How wide is the bandgap in silver(I) tungstate? It's 3.21 eV.

Silver chromium dioxide (AgCrO₂) is a semiconductor. Its bandgap is 1.68 eV.

What is the bandgap of AgTlS₂? It is around 1.1 eV.

Ag₂BaSiSe₄ exhibits a bandgap of 1.83 eV.